The band gap is 2.4 eV for Rb₂Hg₃Sn₂S₈, 1.59 eV for Cu₂GeS₃, 2.49 eV for BaAu₂S₂, 2.36 eV for Cu0.65Ga0.615Ge0.375S2, 2.4 eV for CsAgTeS₃, 2.33 eV for Pb3.0SBr2.6I1.5, 3.38 eV for LiZnPS₄, 3.18 eV for Li₂Mg₂Ge₂S₆, 1.33 eV for CuPbAsS₃ and 0.95 eV for PtS₂.